Sr₂CdTeO₆ has a band gap of 3.8 eV. RbCdCO₃F has a wider band gap (5.35 eV) than Cd₂BiVO₆ (2.78 eV). CdBr₂ possesses a band gap of 4.5 eV. It takes about 2.95 eV to lift an electron across the band gap of Al₂CdSe₄. Zn0.1Cd0.9Te0.1S0.9 is known to have a band gap of 2.16 eV. Cd₂Ta₂O₇ (Eg = 3.35 eV) is a wide-gap material. Cd0.56Mg0.44Se exhibits a band gap of approximately 2.7 eV. CaNbO₂N exhibits a band gap of about 2.0 eV. KCa₂Nb₃O₁₀ is known to have a band gap of approximately 3.5 eV.